Experimental results

C6H4O5N2 (P212121, 293 K) was studied experimentally, and its unit cell equals a = 5.551 Å, b = 9.814 Å, c = 13.255 Å, 10.62 Å³ per atom.
As measured, C6H6NCl (P21/c, 200 K) is found to have a unit cell of 10.88 Å³ per atom.